The valence and conduction bands of AgMnO2 are separated by 1.43 eV.

CdSiO3 is an insulator with a band gap of about 5.1 eV.